Table 6. Band-gap energy of some solids
Material	E_g (eV)
lithium aluminum nitride (Li₃AlN₂)	4.4
YAB	7.5